Reported measurements

formula & method & value [cm-1/GPa] \\
\hline
BaMoO4 (I41/a, powder): Pressure coefficient dω/dP of the ν4 (Bg) MoO4 bending Raman mode at 343 cm-1 in scheelite BaMoO4, under hydrostatic pressure up to about 6 GPa; positive means it stiffens on compression & experiment & 3.05 \\
Bi2Se3 (R-3m): Hydrostatic pressure coefficient of the Eg(2) Raman mode (131.4 cm-1 at 1 atm), linear fit starting at ambient pressure (below about 5 GPa), room temperature; positive means the mode stiffens under compression & experiment & 4.1 \\
ZrSiS (P4/nmm, tetragonal PbFCl-type): A1g(1) at 210 cm-1 & experiment & 2.71 \\
Al2O3 (R-3c, powder): Pressure slope dω/dP of the A1g Raman mode at 645 cm-1; positive means the frequency rises with pressure & experiment & 3.481 \\
WS2 (P63/mmc, nanostructure, 300 K): Linear pressure coefficient up to 20 GPa of the out-of-plane infrared A2u mode (438.3 cm-1 at ambient pressure), measured on multiwall WS2 nanotubes rather than a flat crystal; positive means the mode hardens with pressure; uncertainty 0.03 cm-1/GPa & experiment & 1.44 \\
C2H6O6 (P21/c, powder): Pressure slope dν/dP of the infrared out-of-plane acid O-H bending mode at 1145 cm-1 in α-oxalic acid dihydrate, from ambient pressure to 2 GPa (phase I); positive means stiffening under compression & experiment & 27.5 \\
Os (P63/mmc, 300 K): Initial slope of the Raman-active E2g phonon frequency with hydrostatic pressure at 300 K (linear term of a quadratic fit to 14 GPa; 164.9 cm-1 at zero pressure; positive means it stiffens) & experiment & 0.73 \\
GeO2 (P3221, powder): Pressure slope of the frequency of the 164 cm-1 E Raman mode of quartz-type GeO2 (positive = stiffens under compression) & experiment & 1.2 \\
Ga2S3 (Cc, powder): Zero-pressure slope with hydrostatic pressure of the A'(2) Raman mode at 87 cm-1 (linear term of a quadratic fit; positive means it stiffens on compression) & experiment & 0.4 \\
In2Se3 (R3m, powder, 295 K): Linear hydrostatic pressure coefficient dω/dP (positive = stiffens) of the highest A1 Raman mode, at 247.5 cm-1, in R3m α-In2Se3, up to about 0.9 GPa at room temperature & experiment & 2.98 \\
HfSiO4 (I41/amd, powder): Pressure slope dν/dP of the highest Raman mode of hafnon, the 1021.5 cm-1 B1g SiO4 antisymmetric stretch, at room temperature; linear fit below 20.6 GPa for powder compressed in a diamond-anvil cell without a pressure medium, not uniaxial stress along [100]; positive means the mode stiffens under compression & experiment & 4.6 \\
HfSiO4 (I41/amd, powder, 295 K): Pressure derivative dν/dP of the hafnon A1g Si-O stretching Raman mode at 985.7 cm-1, linear fit below 20.6 GPa at room temperature; positive means the mode stiffens on compression (no pressure medium, so not strictly hydrostatic) & experiment & 4.1 \\